Laboratory data

SrTaNO2 (I4/mcm, powder, 300 K): Approximate Sr fraction left (0.2, so 80% of Sr replaced by Ba) at which adding Ba to SrTaO2N turns the slightly tetragonal lattice with two-dimensional O/N chain order into a cubic one with three-dimensional chains; samples with Sr fraction 0.4 to 1 are tetragonal, those with 0 to 0.2 cubic by measurement -> value 0.2 Sr fraction remaining on the A site